It takes 3.49 eV to lift an electron across the band gap of KB3P2S10.

Another example is KTiAsO5, with a band gap of about 3.29 eV.

Another example is KH3(SeO3)2, with a band gap of around 4.88 eV.

K(NiS)2 has a band gap of 0 eV. It is a metal.

K4Hf3Se14 has a band gap of 2.02 eV.

The conduction band of K2ZnSn2Se6 lies 1.71 eV above its valence band.